Laboratory data

| compound | elastic constant C55 [GPa], measured |
|---|---|
| KClO4 (Pnma) | 9.1 |
| Gd2SiO5 (P21/c) | 68.8 |
| KNO3 (Pnma) | 6.8 |
| Zn4Si2H4O10 (Imm2, orthorhombic hemimorphite) | 39.1 |
| U (Cmcm, 300 K) | 73 |
| ZrO2 (P21/c) | 81 |
| CH4N2S (Pnma, 293 K) | 6.08 |
| CH4N2S (Pnma, 293 K) | 5.7 |
| CaFe(SiO3)2 (C2/c, 293 K) | 63 |
| As2S3 (P21/c) | 24 |